Experimental results

formula, source, magnetic order
"La2NiMnO6 (P21/c, ceramic, monoclinic B-site ordered double perovskite, 5 K)", measured, ferromagnetic
"EuC6 (P63/mmc, in an incommensurate pattern, by zero-field muon spectroscopy, at low temperature)", measured, antiferromagnetic
"RuP3SiO11 (R-3c, powder, trigonal honeycomb framework, 0.08 K)", measured, antiferromagnetic
"NiSb2O4 (P42/mbc, in a C-type pattern)", measured, antiferromagnetic
"HoMn2 (Fd-3m, by neutron diffraction, at low temperature)", measured, ferrimagnetic
"CoCl2 (R-3m, with ferromagnetic layers stacked antiferromagnetically along c, at low temperature)", measured, antiferromagnetic
"Tb2Ti2O7 (Fd-3m, down to 0.07 K)", measured, none
"Fe2As (P4/nmm, tetragonal Cu2Sb type)", measured, antiferromagnetic
"CeSbSc (I4/mmm, by neutron diffraction, at low temperature)", measured, ferromagnetic
"HgCr2Se4 (Fd-3m, cubic spinel)", measured, ferromagnetic
"CaMnGe (P4/nmm, by neutron diffraction)", measured, antiferromagnetic
"U2Fe3Ge (P63/mmc, of the U moments, by magnetisation measurements, on a single crystal, for U)", measured, ferromagnetic
"MnInPd2 (Fm-3m, with ferromagnetic (111) planes that alternate in direction, by neutron diffraction, on a chemically ordered alloy, at low temperature)", measured, antiferromagnetic
"InCrO3 (Pnma, in a C-type pattern, at 1.5 K, by neutron diffraction, on a polycrystal)", measured, antiferromagnetic
"MnNi2Sb (Fm-3m, of the Mn moments, for Mn)", measured, ferromagnetic
"FeAsS (P21/c, diamagnetic)", measured, none
"Be13Np (Fm-3c, helical, k = (0, 0, 1/3))", measured, antiferromagnetic
"Mn3O4 (I41/amd, at low temperature)", measured, ferrimagnetic
"EuCu2Ge2 (I4/mmm, of the Eu moments, at 2 K, by magnetic susceptibility and Mössbauer spectroscopy, on single crystals, for Eu)", measured, antiferromagnetic
"LaCoPO (P4/nmm, powder, tetragonal ZrCuSiAs type (1111))", measured, ferromagnetic
"CeIn2Ni9 (P4/mbm, at low temperatures)", measured, none
"CeHRuSi (P4/nmm, of the Ce moments, by magnetisation and specific heat, at low temperature, for Ce)", measured, antiferromagnetic
"Sr2FeWO6 (P21/c, of the Fe moments, at low temperature, for Fe)", measured, antiferromagnetic
"Cr2TeO6 (P42/mnm, at 4 K, by neutron diffraction, on a powder)", measured, antiferromagnetic